Laboratory data

| compound | formation enthalpy [kJ/mol], measured |
|---|---|
| Al2Si2H4O9 (P1, powder, 298 K) | -4120 |